platinum diantimonide (PtSb2)
Bandgap: 0.1 eV

Cs3Bi0.4Sb1.6Br9
Bandgap: 2.47 eV

Cd(SbO3)2
Bandgap: 3.48 eV

Ba2AsSbSe5
Bandgap: 1.43 eV

strontium pyroantimonate (Sr2Sb2O7)
Bandgap: 4.0 eV

chromium diantimonide
Bandgap: 0.16 eV